| Material | Band gap (eV) |
|---|---|
| HfS0.8Se1.2 | 1.54 |
| HfS1.6Se0.4 | 1.73 |
| HfS0.4Se1.6 | 1.35 |
| Tl2HgGeSe4 | 1.28 |
| Cd0.2995Hg0.7005Te | 0.23 |
| Cs2HgSn3S8 | 2.72 |
| Hg3S2I2 | 2.25 |
| In0.4Ga1.6HgSe4 | 1.99 |
| Cd0.245Hg0.755Te | 0.14 |
| mercury indium selenide (HgIn2Se4) | 1.45 |